Bandgap
- Ga₂SnTa₅: 0 eV
- CaTa₄O₁₁: 4.4 eV